Measured properties

compound	saturation moment per atom (experimental) [μB]
GdFe3.96Al8 (I4/mmm, in the basal plane, 2 K)	0.3472